Experimental results

CdSe (P63mc, wurtzite to rock salt, 300 K): wurtzite to rock salt, on compression | experimental | value 24.7 kb